[lab-measured] Fe0.96Co0.04Si (P213, doped, cubic B20, 300 K): unit cell = a = 4.485 Å
[lab-measured] LuMn6Ge6 (P6/mmm): unit cell = a = 5.2 Å, c = 8.117 Å, 14.62 Å³ per atom
[lab-measured] H8C6N2O (P21/c, 297 K): unit cell = 9.36 Å³ per atom
[lab-measured] LaO0.85F0.15FeAs (P4/nmm, tetragonal ZrCuSiAs-type, 2 K): unit cell = a = 4.017 Å, c = 8.661 Å
[lab-measured] Eu(BO2)3 (C2/c): unit cell = b = 8.033 Å
[lab-measured] Mg0.6Fe2.4O4 (Fd-3m): unit cell = a = 8.396 Å
[lab-measured] U2TeN2 (I4/mmm): unit cell = a = 3.963 Å
[lab-measured] C10H2CuF12O4 (P-1, 248 K): unit cell = a = 5.53 Å, b = 6.038 Å, c = 11.266 Å
[lab-measured] LaH2 (Fm-3m): unit cell = a = 5.667 Å, 15.17 Å³ per atom
[lab-measured] NaLaSiSe4 (P21/c, 298 K): unit cell = c = 7.096 Å
[lab-measured] Mg0.968Fe0.032B2 (P6/mmm, 295 K): unit cell = a = 3.082 Å, c = 3.511 Å
[lab-measured] Sc11Os4 (Fm-3m): unit cell = a = 13.344 Å, 19.80 Å³ per atom
[lab-measured] H4C6IClO (P21/c, 200 K): unit cell = 14.06 Å³ per atom
[lab-measured] HfCo3B2 (R-3m, polycrystal): unit cell = a = 8.382 Å, c = 9.114 Å
[lab-measured] C6H14F4GeS2 (P21/c, 120 K): unit cell = b = 8.515 Å
[lab-measured] Be2BO3F (R-3c, 153 K): unit cell = a = 4.443 Å, c = 24.956 Å, 10.16 Å³ per atom
[lab-measured] Ba0.8Ca0.2TiO3 (P4mm): unit cell = a = 3.964 Å, c = 4.008 Å
[lab-measured] MnFe2O4 (Fd-3m): unit cell = a = 8.511 Å
[lab-measured] Sc2SiIr5B2 (P4/mbm): unit cell = a = 9.227 Å, c = 3.069 Å
[lab-measured] NdMn6Ge6 (P6/mmm, 300 K): unit cell = a = 5.26 Å
[lab-measured] CeHTe (P-6m2): unit cell = a = 4.176 Å
[lab-measured] CdBi2S4 (C2/m, 296.2 K): unit cell = a = 13.12 Å, b = 3.986 Å, c = 14.623 Å
[lab-measured] CaTi2O4 (Cmcm, orthorhombic CaTi2O4 type (Bbmm), Bbmm setting): unit cell = a = 9.718 Å, b = 9.96 Å, c = 3.14 Å
[lab-measured] C10H9NO (P21, 293 K): unit cell = 10.08 Å³ per atom